Table 8. Energy gap of some solids
Material	$E_g$ (eV)
K2Ag2GeSe4	2.0
KCu3S2	1.46
K2Ag2Sn2S6	2.43
K2PdC2	2.55
K2HgSnSe4	2.01
K2La2Ti3O10	3.6